The band gap of Pb3O4 is about 2.14 eV. Take the band gap of Ba3Ge2O4Te3 to be 2.08 eV. Another example is Pb0.67La0.22TiO3, with a band gap of 3.26 eV. It takes approximately 3.12 eV to lift an electron across the band gap of NbAgSe2O7. Ca2V2O7 possesses a band gap of 2.67 eV. Take the band gap of CeV2BiO8 to be about 1.69 eV. Sr0.95Ti0.95Cu0.05O3's band gap is approximately 3.27 eV. With a band gap of about 2.42 eV, CoTeO4 is a semiconductor. The accepted value for the band gap of Tb4O4Se3 is approximately 1.38 eV. For NdNiO3, $E_g$ = 0.2 eV.